The valence and conduction bands of Sr2V2Se3O13 are separated by about 2.96 eV. SiH0.8O0.1Cl0.1 has a band gap of 2.53 eV. Consider Sn3PO5F, which has a band gap of approximately 3.62 eV. For chromium trioxide, E_g = 2.0 eV. The accepted value for the band gap of La3GaS5O is 2.3 eV. What is the band gap of YMn2O5? It is around 1.21 eV. BiSnSbO6 exhibits a band gap of around 2.83 eV. The conduction band of lanthanum copper oxytelluride (LaCuOTe) lies approximately 2.31 eV above its valence band. Indium hydroxide (In(OH)3) is characterized by a band gap of 5.15 eV. NpOs2 is a metal (E_g = 0 eV).